bismuth pyrotitanate
Forbidden gap: 3.0 eV

bismuth thioiodide (BiSI)
Forbidden gap: 1.63 eV

KBiS2 (alloy)
Forbidden gap: 1.23 eV

Bi3Rh
Forbidden gap: 0 eV